Experimental results

compound, source, unit cell
Nb3B3C (Cmcm), lab-measured, "a = 3.26 Å, b = 28.71 Å, c = 3.13 Å, 10.5 Å³ per atom"
Cs2NaAlF6 (R-3m), lab-measured, "a = 6.18 Å, c = 29.82 Å, 16.4 Å³ per atom"
"C3H4O2N3 (P-1, 150 K)", lab-measured, 9.2 Å³ per atom
CrFeAs2 (Pnma), lab-measured, "a = 5.53 Å, b = 3.39 Å, c = 6.13 Å"